$E_g$(magnesium thioaluminate (MgAl2S4)) = 4.14 eV.

VAl(TeO4)2 ($E_g$ = 2.9 eV) is a semiconductor.